Values from experiment

Au (Fm-3m, with the zero-point energy taken out) | experimental | cohesive energy 3.8 eV per atom
Fe (Im-3m, with the zero-point energy taken out) | experimental | cohesive energy 4.3 eV per atom